Band gap
- Sr2FeGe2S6O: 2.24 eV
- NaSn0.5Fe0.5S2: 1.5 eV
- diiron arsenide: 0 eV
- SrFe4As12: 0 eV